Values from experiment

composition, source, electron mobility [cm²/(V s)]
"AlP (F-43m, Hall, 295 K)", measured, 80
"Hg0.783Cd0.217Te (F-43m, 3.6e+16 carriers per cm³, Hall, 296 K)", measured, 10500
"In2O3 (R-3c, film, 3.1e+17 carriers per cm³, Hall, 295 K)", measured, 241
"Pb0.67Sn0.33Se (Fm-3m, 1.1e+19 carriers per cm³, Hall, 295 K)", measured, 350
"Sr0.991Nd0.009SnO3 (Pnma, film, 330 nm, 1.3e+20 carriers per cm³, Hall, 295 K)", measured, 73
"Al0.6Ga0.4N (P63mc, 1.9e+18 carriers per cm³, Hall, 295 K)", measured, 30
"Zn0.12Cd0.88S (P63mc, 4e+16 carriers per cm³, Hall, 300 K)", measured, 255
"V0.87CoSb (F-43m, 95% dense, 1.1e+22 carriers per cm³, Hall, 295 K)", measured, 1.2
"InAs0.59P0.41 (F-43m, 3.3e+16 carriers per cm³, Hall, 300 K)", measured, 4000
"La0.03Sr0.97SnO3 (Pnma, film, 200 nm, 2.3e+20 carriers per cm³, Hall, 295 K)", measured, 51
"In0.91Ga0.09As (F-43m, Hall, 295 K)", measured, 16000
"Tl2InGaTe4 (I4/mcm, 4.8e+12 carriers per cm³, Hall, 295 K)", measured, 527
"La2SbO2 (I4/mmm, film, 80 nm, 1e+20 carriers per cm³, Hall, 300 K)", measured, 5
"GaAs (F-43m, Hall, 295 K)", measured, 9000
"InAs0.05P0.95 (F-43m, 3.5e+16 carriers per cm³, Hall, 300 K)", measured, 2700
"Pb0.75Sn0.25Se (Fm-3m, 2.4e+18 carriers per cm³, Hall, 300 K)", measured, 1100